What is the band gap of MoRuP? It has none, as it is a metal. SrZn2P2's band gap is 1.7 eV. The conduction band of Ag6Ge10P12 lies 0.76 eV above its valence band. Rb4GeP4Se12 ($E_g$ = 2.0 eV) is a semiconductor. For Mn3P, the band gap is zero. How wide is the band gap in Sn2P2Se6? It's about 1.73 eV.